Experimental results

Measurements on La2Cu2O5 (Pbam, 296 K) yield a unit cell of a = 5.546 Å, b = 10.472 Å, c = 3.88 Å, 12.52 Å³ per atom. By experiment, one obtains for Th0.8U0.1Gd0.1Ti2O6 (C2/m, doped, brannerite (monoclinic)) a unit cell of a = 9.816 Å.